The band gap of Eu2MnGe2S6O is 2.34 eV. It takes 1.85 eV to lift an electron across the band gap of EuH2. With a band gap of around 1.65 eV, EuS is a semiconductor. How wide is the band gap in Eu3In2P4? It's 0.5 eV. EuNbO4 has a 4.73 eV band gap. What is the band gap of Cu2EuGeS4? It is around 2.32 eV. EuC4O4's band gap is around 2.64 eV. Eu(CdP)2 and LiEuAsS3 have band gaps of 1.23 and 2.0 eV, respectively. Cu2EuGeSe4 (E_g = 1.74 eV) is a semiconductor.